[measured] Mg0.83Fe0.17O (Fm-3m, NaCl-type (rocksalt), high-spin, 300 K): bulk modulus = 160.7 GPa
[measured] InSe (R3m, 3-layer polytype): bulk modulus = 24 GPa
[measured] NiO (Fm-3m, powder, low-pressure distorted rock salt, 295 K): bulk modulus = 192 GPa
[measured] YNi2B2C (I4/mmm, body-centred tetragonal borocarbide): bulk modulus = 180 GPa
[measured] CaSnO3 (Pnma): bulk modulus = 162.6 GPa
[measured] Tm2O3 (Ia-3, powder, cubic C-type): bulk modulus = 149 GPa
[measured] Re3B (Cmcm): bulk modulus = 393 GPa
[measured] EuVO4 (I41/amd, powder): bulk modulus = 119 GPa